The band gap in LaZnAsO amounts to about 1.5 eV.

For Zn3Ta2O8, Eg = 4.5 eV.

The band gap of Zn is 0 eV, as it is metallic.

SrZnSnSe4 is a semiconductor. Its band gap is around 2.14 eV.

The band gap is 3.1 eV in ZnDy2S4, against 1.32 eV in Co0.6Zn0.4Fe2O4.